ZnS (F-43m, 77 K): S vacancy in ZnS: peak photon energy of the sub-gap optical absorption band assigned to the F+ centre (S vacancy holding one electron), which appears after firing in zinc and grows under UV light. An optical transition energy, not a thermodynamic level or a change of the host gap by measurement -> value 2.3 eV
RbI (Fm-3m): Migration enthalpy (barrier for one hop) of the Rb vacancy in RbI by measurement -> value 0.6 eV